Gap
- PbS: 0.41 eV
- ZnHg3S2Cl4: 2.65 eV
- SnS2: 2.2 eV
- CuSm3GeS7: 2.29 eV
- Cu2S (chalcocite): 1.2 eV
- Hg4BiS2Cl5: 2.52 eV
- CuGaSSe: 2.08 eV
- NaCu5S3: 0.49 eV
- YS: 0 eV
- Mn2Ga2S5: 1.58 eV